The band gap in Co(SbO3)2 amounts to 1.82 eV.

C14H14N2O2 has a band gap of 2.5 eV.

With a band gap of around 2.96 eV, Zn3V2TeO10 is a semiconductor.

ZnS0.7O0.3 (Eg = 3.1 eV) is a wide-gap material.